| Compound | Band gap (eV) |
|---|---|
| As0.41P0.59 | 0.19 |
| SmZnAsO | 1.9 |
| Ga0.877In0.123As0.112Sb0.888 | 0.58 |
| InAs0.76P0.24 | 0.61 |
| RbZn4As3 | 0.58 |
| Ga0.5In0.5As | 0.72 |
| Sn4As3 | 0 |
| Ba2As1.25Bi0.75Se5 | 1.37 |
| KHgAs | 0.14 |
| BAs | 1.82 |